SrCu₂O₂
Band gap: 3.3 eV

trinickel tellurate (Ni₃TeO₆)
Band gap: 2.6 eV

CsIn0.33W1.67O6
Band gap: 3.5 eV

zinc metastannate (ZnSnO₃)
Band gap: 3.5 eV